The band gap is 3.74 eV in lithium hexathiohypodiphosphate (Li4P2S6), against 2.29 eV in CuSm3GeS7. Tl2Hg3S4 is known to have a band gap of 2.05 eV. How wide is the band gap in PbGeS3? It's 2.57 eV.